Table 7. Gap of some solids
Material	E_g (eV)
UIr2Zn20	0
zinc germanate (Zn2GeO4)	4.68
V2Zn3O8	2.96
CaZn2N2	1.9